{"formula": "CrBr3 (R-3, roughly, by SQUID magnetometry, on single crystals)", "source": "measured", "Curie temperature [K]": 32}
{"formula": "CeMnSi2 (Cmcm, of the Mn moments, by magnetic measurements, on a polycrystal, for Mn)", "source": "measured", "Curie temperature [K]": 398}